Table 7. Band gap of some solids
Material	E_g (eV)
SrPd2As2	0
CrAs	0
In0.93Ga0.07As	0.48
LaPd2As2	0
BaPd2As2	0
SrFe4As12	0